Reported measurements

composition & method & resistivity [μΩ cm] \\
\hline
Hf2Ge (I4/mcm, polycrystal, 293 K) & experiment & 40 \\
Fe2As (P4/nmm, polycrystal, 300 K) & experiment & 220 \\
Na1.8Mo6Se6 (P63/m, hexagonal, quasi-one-dimensional Mo6Se6 chains, along c, 300 K) & experiment & 110 \\
ZrTe3 (P21/m, 300 K) & experiment & 200 \\